The gap of TmNi2B2C is 0 eV, as it is metallic. Ni3CuN is metallic, so its gap is 0 eV. Sr2Ni0.4Zn0.6TeO6 is a wide-gap material. Its gap is 3.86 eV. CaNi2 is a metal, with no gap.